Laboratory data

Ge (P43212) by measurement -> unit cell a = 5.93 Å, c = 6.98 Å, 20.5 Å³ per atom
RbErO2 (R-3m) by measurement -> unit cell a = 3.45 Å, c = 19.4 Å
TmGa0.32Si1.50 (Imma, 120 K) by measurement -> unit cell a = 3.93 Å, b = 4 Å, c = 13.31 Å
PbI2 (P63mc) by measurement -> unit cell a = 4.56 Å, c = 13.96 Å, 41.8 Å³ per atom
AuBe (P213, B20 (FeSi type), 300 K) by measurement -> unit cell a = 4.66 Å
Li0.084Ni0.916O (Fm-3m) by measurement -> unit cell a = 4.16 Å
Sn0.828In0.084Pd3.088 (Pm-3m) by measurement -> unit cell a = 3.98 Å
Rb6U7W5O39 (P21, 293 K) by measurement -> unit cell 17.2 Å³ per atom
C10H20CoO12 (P-1, 293 K) by measurement -> unit cell 8.8 Å³ per atom
Ce3ZrO8 (Fm-3m) by measurement -> unit cell a = 5.35 Å
C8H10 (P21/c, 160 K) by measurement -> unit cell a = 5.61 Å, b = 14.97 Å
CeRhC2 (P41) by measurement -> unit cell a = 3.92 Å, c = 15.26 Å
Ba3Co(CN)3 (P63/m) by measurement -> unit cell a = 9.05 Å
CoAl2O4 (Fd-3m, nanostructure) by measurement -> unit cell a = 8.11 Å
Tm2AlSi2 (Immm) by measurement -> unit cell a = 3.98 Å, c = 8.45 Å
CoV3O8 (Ibam, powder, alpha, orthorhombic Ibam, 300 K) by measurement -> unit cell a = 14.29 Å, b = 9.88 Å, c = 8.4 Å
LuAl3 (Pm-3m, powder) by measurement -> unit cell a = 4.19 Å
BaZrO3 (Pm-3m) by measurement -> unit cell a = 4.19 Å, 14.7 Å³ per atom
KCuF3 (I4/mcm) by measurement -> unit cell a = 5.86 Å, c = 7.85 Å, 13.5 Å³ per atom
Cs2NaBiCl6 (Fm-3m, cubic double perovskite, 300 K) by measurement -> unit cell a = 10.84 Å
BaSrGa4 (P6/mmm, 293 K) by measurement -> unit cell a = 4.39 Å, c = 4.92 Å
ZrGeTe4 (Cmc21, 150 K) by measurement -> unit cell a = 3.98 Å, b = 15.93 Å, c = 11 Å, 29.0 Å³ per atom
Ti4O7 (P-1) by measurement -> unit cell 10.6 Å³ per atom
ZrSiRu (P-62m) by measurement -> unit cell a = 6.68 Å, c = 3.67 Å, 15.8 Å³ per atom